With a band gap of 2.94 eV, Ba2In2O5 is a semiconductor. BaSrZnWO6 is a wide-gap material whose band gap is around 3.5 eV.